Band gap
- RhSn₂: 0 eV
- Ba₈Sn₄S₁₅: 2.31 eV
- YbZnSn: 0 eV
- SnBr₂: 3.4 eV
- SnS0.83Se1.17: 1.53 eV
- K₂Au₂SnS₄: 2.78 eV
- SnZrSe₃: 1.07 eV
- Nb₄Sn: 0 eV
- CsSnI₂Br: 1.4 eV
- CsSnBr₂Cl: 2.1 eV